Niobium tetratelluride (NbTe4) has no band gap: it is a metal.

The band gap in tetraindium tritelluride (In4Te3) amounts to around 0.48 eV.

Consider molybdenum ditelluride, which has a band gap of about 1.0 eV.

The band gap in LiGa0.55In0.45Te2 amounts to about 1.84 eV.

Consider lithium gallium ditelluride, which has a band gap of 2.31 eV.

Consider Hg2TeBr3, which has a band gap of around 2.03 eV.